What is the energy gap of Mo0.91W0.09Te2? It is around 0.98 eV.

Mo7Ir3 is metallic, so its energy gap is 0 eV.